| Material | Bandgap (eV) |
|---|---|
| Zn2InGaO5 | 3.23 |
| Ba2In2O5 | 2.94 |
| V3Ir | 0 |
| IrSiY | 0 |